The band gap of CeCo₂Si₂ is 0 eV, as it is metallic.

GdCo₉Si₄ is a metallic conductor, and has no band gap.

Co₃Th₇ is a metal (Eg = 0 eV).

KCo₂As₂ is metallic, so its band gap is 0 eV.

Copper cobaltite (CuCo₂O₄) is a semiconductor with a band gap of 1.38 eV.

The band gap of LuGa₅Co is 0 eV, as it is metallic.

Ce₂CoIn₈ has a band gap of 0 eV. It is a metal.

Cs3Sb1.7Bi0.3Cl9 is a semiconductor. Its band gap is 2.85 eV.

The accepted value for the band gap of Hg₄BiS₂Cl₅ is about 2.52 eV.

Consider La₅As₂S₉Cl₃, which has a band gap of approximately 2.87 eV.